Table 6. Bandgap of some solids
Material	E_g (eV)
Ba2InO3F	4.28
Ga0.90In0.10Se	1.92
CuInSnSe4	0.71
Ce3PtIn11	0